| Compound | $E_g$ (eV) |
|---|---|
| La5Rh4 | 0 |
| La4FeSb2S10 | 1.0 |
| LaRh2As2 | 0 |
| La2NiO4 | 4.0 |
| lanthanum hafnium oxynitride (LaHfO2N) | 3.35 |
| La5Ge3 | 0 |
| LAO (LaAlO3) | 5.6 |
| LaNi | 0 |
| LaIrP | 0 |
| LaPt4Ge12 | 0 |